| Compound | $E_g$ (eV) |
|---|---|
| MoGe2 | 0 |
| BaMoO4 | 4.43 |
| Be22Mo | 0 |
| TmMo6Se8 | 0 |
| Ni4Mo | 0 |
| Bi2Mo2O9 | 3.1 |